Table 4. Band gap of some solids
Material	$E_g$ (eV)
Sr0.95La0.05TiO3	3.02
Sr2CrNbO6	2.36